CsCdDySe3 is characterized by a band gap of 2.57 eV.

Dy2O3 is known to have a band gap of 5.0 eV.

The band gap of DyNbO4 is 4.93 eV.

The accepted value for the band gap of DyV2BiO8 is 2.66 eV.

Dy has a band gap of 0 eV. It is a metal.

$E_g$(CsDyZnS3) = 3.84 eV.